Values from experiment

CsBr (Pm-3m, 4.2 K) was studied experimentally, and its elastic constant C11 equals 34.37 GPa. As measured, ZnP2 (P41212) is found to have an elastic constant C11 of 102.1 GPa. K2ClBr (Fm-3m, 300 K) was studied experimentally, and its elastic constant C11 equals 40 GPa. Al2FeO4 (Fd-3m) was studied experimentally, and its elastic constant C11 equals 266 GPa.